The valence and conduction bands of K7NbAs4 are separated by about 1.8 eV.

How wide is the energy gap in triniobium octachloride (Nb3Cl8)? It's 1.12 eV.

Niobium(IV) selenide has an energy gap of 0 eV. It is a metal.

Niobium dioxide has an energy gap of approximately 0.88 eV.